ZrSi is metallic, so its band gap is 0 eV. E_g(Tl4SiS4) = 2.2 eV. Sr3SiO's band gap is 0.84 eV. Re3Si5Y2 is metallic, so its band gap is 0 eV. The accepted value for the band gap of Ba0.42Sr0.58Si2 is approximately 1.17 eV. Lu2Si2O7 exhibits a band gap of 7.15 eV. Mn3Si is a metal (E_g = 0 eV). What is the band gap of HfSiS? It has none, as it is a metal. The valence and conduction bands of Ir3Si5 are separated by 1.2 eV. ReSi1.75 has a 0.15 eV band gap.